What is the band gap of MgSiN2? It is 5.6 eV.

Al5C3N exhibits a band gap of 2.2 eV.